Values from experiment

According to lab measurements, ScAgSn (P-62m, 293 K) has a unit cell of a = 7.08 Å, c = 4.34 Å, 20.9 Å³ per atom.
According to lab measurements, Rb2TaCuSe4 (Fddd) has a unit cell of a = 5.78 Å, b = 13.92 Å, c = 24.65 Å, 31.0 Å³ per atom.
According to lab measurements, YbPdAs (P-62m, powder, hexagonal ZrNiAl-type, 4 K) has a unit cell of a = 6.96 Å, c = 3.92 Å.
In the laboratory, C7H7KO6S (P-1, 293 K) shows a unit cell of 11.0 Å³ per atom.
In the laboratory, Gd0.9Ce0.1Ni3 (R-3m) shows a unit cell of a = 4.99 Å, c = 24.58 Å.
According to lab measurements, K2AgAs (C2221) has a unit cell of a = 7.92 Å, b = 10.02 Å, c = 6.02 Å, 29.9 Å³ per atom.
According to lab measurements, Cs3O (P63/mcm) has a unit cell of a = 8.78 Å, c = 7.52 Å.
According to lab measurements, VP2O7 (P-1, 293 K) has a unit cell of 13.6 Å³ per atom.
In the laboratory, CaCO3 (R-3c, powder, calcite I, hexagonal setting, 300 K) shows a unit cell of a = 4.99 Å, c = 17.06 Å.
In the laboratory, Fe2P4Pb3O16 (P21/c) shows a unit cell of 13.5 Å³ per atom.
According to lab measurements, RbZnF3 (Pm-3m) has a unit cell of a = 4.12 Å.
According to lab measurements, C12H4I4O2S4 (P-1, 300 K) has a unit cell of a = 7.1 Å, b = 7.73 Å, c = 9.75 Å.
According to lab measurements, C4H10Cl4MoO2 (Cc, 100 K) has a unit cell of a = 8.07 Å, b = 11.31 Å, c = 11.7 Å.
According to lab measurements, LaIrSi (P213) has a unit cell of a = 6.36 Å.
In the laboratory, CrB2 (P6/mmm, hexagonal C32 (AlB2-type)) shows a unit cell of a = 2.97 Å.
According to lab measurements, C5H10O3N2 (P212121) has a unit cell of a = 5.12 Å, b = 7.76 Å, c = 16.02 Å, 8.0 Å³ per atom.
In the laboratory, Na4CoO3 (Cc) shows a unit cell of a = 10.99 Å, b = 5.75 Å, c = 8.13 Å.
According to lab measurements, MnAgI3O9 (P-1, 293 K) has a unit cell of 15.3 Å³ per atom.
According to lab measurements, Tl3PbBr5 (P212121) has a unit cell of a = 8.53 Å, b = 9.06 Å, c = 15.4 Å, 33.1 Å³ per atom.
In the laboratory, C6H6O2N3Cl3 (P21/c, 298 K) shows a unit cell of 12.8 Å³ per atom.
According to lab measurements, CsSn0.28Ge0.72Br3 (R3m) has a unit cell of a = 7.97 Å, c = 9.92 Å.
According to lab measurements, AgBiSe2 (P-3m1, powder) has a unit cell of a = 4.2 Å, c = 19.65 Å.
According to lab measurements, InAgS2 (I-42d) has a unit cell of a = 5.88 Å, c = 11.2 Å, 24.2 Å³ per atom.
In the laboratory, Cu3Au (Pm-3m, polycrystal) shows a unit cell of a = 3.75 Å.
According to lab measurements, Cs2BiPWO8 (Ibca, 293 K) has a unit cell of a = 7.14 Å, b = 12.64 Å, c = 21.31 Å, 18.5 Å³ per atom.
According to lab measurements, C2H7N7 (Pnma, 273.15 K) has a unit cell of a = 13.63 Å, b = 6.6 Å, c = 7.47 Å.
According to lab measurements, Dy4FeGa12 (Im-3m) has a unit cell of a = 8.54 Å.
In the laboratory, FeN4S4Cl3 (P21/c) shows a unit cell of 22.0 Å³ per atom.
In the laboratory, RuAsS (P21/c, powder) shows a unit cell of a = 5.95 Å, b = 5.92 Å, c = 6.03 Å.
According to lab measurements, CdS (P63mc) has a unit cell of a = 4.14 Å, c = 6.71 Å.
According to lab measurements, CuAl0.2Ga0.8Te2 (I-42d, film) has a unit cell of c = 12.01 Å.
In the laboratory, LiMn2O4 (Fd-3m) shows a unit cell of a = 8.25 Å, 10.0 Å³ per atom.